The bandgap in PrCrO3 amounts to around 3.2 eV.

CsZnPrTe3 ($E_g$ = 2.12 eV) is a semiconductor.

PrSi is a metallic conductor, and has no bandgap.

Pr2TeO2 is a semiconductor whose bandgap is 2.6 eV.